Bandgap
- YbNi2: 0 eV
- Cu0.8Ni0.2: 0 eV
- CeNiGe3: 0 eV
- La2MnNiO6: 1.4 eV